The band gap of manganese monotelluride (MnTe) is approximately 1.3 eV. Li₂SnTeO₆ has a wider band gap (4.0 eV) than silver bismuth telluride (AgBiTe₂) (0.3 eV). It takes around 0.7 eV to lift an electron across the band gap of dithallium tritelluride.